HoNiSb is a narrow-gap material. Its bandgap is 0.15 eV. HoB6 is a metallic conductor, and has no bandgap.